| Compound | Band gap (eV) |
|---|---|
| Cr3Si | 0 |
| Cr3B4 | 0 |
| DyCrO3 | 3.28 |
| Cr3Rh | 0 |
| Cr2O3 | 3.4 |
| NiCr2O4 | 1.8 |